What is the band gap of ZrB? It has none, as it is a metal.

FeB₄ is a metal (Eg = 0 eV).

Bi(BO₂)₃ possesses a band gap of 4.55 eV.

The band gap of Pd₃B is 0 eV, as it is metallic.

The accepted value for the band gap of B₂S₃ is around 3.7 eV.

BiB₂O₄(OH) (Eg = 4.28 eV) is a wide-gap material.